Table 2. Band gap of some solids
Material	E_g (eV)
HfSi2	0
Ag6HgSiSe6	1.0
Cu2Sn0.5Si0.5S3	1.4
CePtSi	0
Cu2ZnSiS4	3.04
Y5Si3	0
TaGe1.5Si0.5	0
Li2SrSiS4	3.94
Be2SiO4	8.5
Sr2MgSi2O7	7.0